Laboratory data

Task: give the experimental result for Cu1.6Ni1.4Sn (Fm-3m, 298 K).
Answer: formation enthalpy -65 kJ/mol

Q: What formation enthalpy has been measured for Cr2O3 (R-3c, 298 K)?
A: -1140 kJ/mol.